Reported measurements

GaAs (F-43m): Mean-square static spread of As-As distances caused by replacing half of the Ga by In (In0.5Ga0.5As), thermal motion excluded (positive = broader than in the pure compound) by measurement -> value 0.0187 A^2